TiIrSb has a band gap of 2.4 eV.

Ti0.875V0.125O2 has a 2.59 eV band gap.

TiNi2Al has a band gap of 0 eV. It is a metal.

Ti4O7 has a 0.25 eV band gap.